AgCd2GaSe4 (Eg = 1.7 eV) is a semiconductor.

Cd0.9Zn0.1Te is characterized by a forbidden gap of 1.57 eV.

It takes 1.95 eV to lift an electron across the forbidden gap of Cd4SiSe6.

It takes approximately 1.72 eV to lift an electron across the forbidden gap of MnCd4Te5.